Measured properties

## NiTe2 (P-3m1, at room temperature, by x-ray diffraction under pressure, on a powder)
Measured results
pressure derivative of the bulk modulus: 8.1